| Crystal | Energy gap (eV) |
|---|---|
| C₂₂H₂₂N₂O₂S₂ | 2.73 |
| Pu₃S₄ | 0.5 |
| ZrS₃ | 2.1 |
| Na₂ZnSnS₄ | 3.1 |